Measured properties

[measured] Fe (Im-3m): Slope of the mean atomic saturation moment of bcc iron against Ge atomic fraction, that is, the change in total moment for each Fe atom replaced by Ge (negative means the moment falls; less steep than simple dilution): value = -1.4 muB per Ge atom